The conduction band of Ag2BaSnSe4 lies 1.42 eV above its valence band.

With a band gap of 1.82 eV, FeAgO2 is a semiconductor.

The band gap is 2.66 eV in K2Ag2SnS4, against 1.38 eV in Ag2HgSnS4.